The forbidden gap is 2.07 eV for La4InSbS9, 0.45 eV for cadmium antimonide, 0.6 eV for SiSbTe3, 1.6 eV for cesium antimonide, 3.54 eV for Sb2PbO6 and 5.0 eV for NaSb3F10.